Table 7. Band gap of some solids
Material	$E_g$ (eV)
Ca2Si5N8	4.96
Fe3Si	0
BaSiN2	4.1
RuSi	0.26
LaNiSi	0
Si3N4	5.05